Table 9. Bandgap of some solids
Material	E_g (eV)
Ba5Nb4O15	3.8
NbO	0
LiNb3O8	3.71
LiNb0.75Ta0.25O3	4.1